CaMgZnN2
Bandgap: 2.45 eV

zinc germanium dinitride (ZnGeN2)
Bandgap: 3.3 eV

SrZn2P2
Bandgap: 1.7 eV

dizinc titanate (Zn2TiO4)
Bandgap: 3.44 eV

Zn0.24Ga0.76N0.76O0.24
Bandgap: 2.78 eV

Zn0.97Cd0.03Se
Bandgap: 2.66 eV

Zn3Pb3TeV2O14
Bandgap: 3.68 eV

Sr2ZnCu2(SO)2
Bandgap: 2.7 eV

trizinc diphosphide
Bandgap: 1.5 eV

SrZnSiSe4
Bandgap: 1.93 eV